compound & method & band gap [eV] \\
\hline
Na3Bi (P63/mmc, 6-layer polytype, film, 3 layers, scanning tunnelling spectroscopy, 4.5 K) & experiment & 0.07 \\
CdS (P63mc, film, hexagonal wurtzite, UV-visible absorption) & experiment & 2.46 \\